Laboratory data

- VO2 (P42/mnm): Slope of the metal-insulator (rutile to monoclinic) transition temperature of VO2 with Nb content on the V site, from a linear fit to resistivity data; negative means Nb lowers the transition and stabilises the rutile phase: value (lab-measured) -9.4 K per at.% Nb
- Fe (Im-3m): Change in the ferromagnetic Curie temperature of bcc Fe per atomic percent of Nb dissolved in it, in dilute solid solution (positive means that Nb raises the Curie temperature): value (lab-measured) 0.8 K per at.% Nb